Consider Si2Sb2Te5, which has a gap of 0.62 eV.

Tl2Hg3Te4 is a semiconductor. Its gap is about 0.9 eV.

The valence and conduction bands of bismuth tellurobromide are separated by 0.62 eV.

Consider Cd3In2Te6, which has a gap of 1.16 eV.

Caesium bismuth telluride (CsBi4Te6) (Eg = 0.1 eV) is a narrow-gap material.

The conduction band of Bi2Te1.6S1.4 lies around 0.2 eV above its valence band.

How wide is the gap in Ag8GeTe6? It's 0.43 eV.

CuTeI and gallium(II) telluride have gaps of 1.4 and 1.66 eV, respectively.

With a gap of around 0.15 eV, bismuth telluride is a narrow-gap material.